| formula | unit cell, measured |
|---|---|
| MoH12PdN4O4 (I41/amd) | a = 7.462 Å, c = 15.556 Å, 9.84 Å³ per atom |
| Eu2O3 (Ia-3, cubic C-type (bixbyite)) | a = 10.859 Å |
| AgLaSiS4 (P21/c, 298 K) | a = 8.945 Å |
| ZrS0.5Se1.5 (P-3m1) | c = 6.07 Å |
| YAlPd2 (P63/mmc) | a = 4.339 Å, c = 9.105 Å |
| Mn3IrSi (P213, powder, 300 K) | a = 6.504 Å |
| CaP2Ir2 (P3221) | a = 6.61 Å, c = 7.031 Å, 17.74 Å³ per atom |
| AgYbMo2O8 (I-4) | a = 5.185 Å, c = 11.375 Å |
| C2H5O2N (P31, 295 K) | a = 7.037 Å, c = 5.483 Å, 7.84 Å³ per atom |
| Ba0.387Eu0.604Ti1.00O2.95 (Pm-3m) | a = 3.94 Å |
| Mn3HgN (Pm-3m, 295 K) | a = 4.072 Å |
| SrAl1.6Ge0.4 (P6/mmm) | a = 4.404 Å, c = 4.782 Å |
| C3H4O (P-1, 173 K) | 8.92 Å³ per atom |
| NiH4C6SN2Cl2 (Pmma, 293 K) | a = 12.67 Å, b = 3.55 Å, c = 8.87 Å, 12.47 Å³ per atom |
| MgV2O4 (Fd-3m) | a = 8.42 Å |
| C10H8CdI2N2 (Cmmm, 150 K) | a = 11.837 Å, b = 13.138 Å, c = 4.155 Å, 14.05 Å³ per atom |
| Rb1.5Gd2Cu2.5Se5 (Pnnm, 153 K) | a = 16.243 Å, b = 16.449 Å, c = 4.098 Å |
| Ba3Sn5 (Cmcm) | a = 10.995 Å, b = 8.987 Å, c = 11.176 Å |
| Ti0.664Cr0.336C (Fm-3m) | a = 4.244 Å |
| SnP2S6 (R3, layered rhombohedral R3, hexagonal setting) | a = 5.999 Å, c = 19.424 Å |
| C18H22N2O4 (P-1, 295 K) | a = 7.216 Å, b = 7.335 Å, c = 8.845 Å |
| C4H2ClS4 (C2/m, 293 K) | 16.97 Å³ per atom |
| SrAgP (P63/mmc) | a = 4.409 Å, c = 8.23 Å, 23.09 Å³ per atom |
| YPt2 (Fd-3m) | a = 7.59 Å, 18.22 Å³ per atom |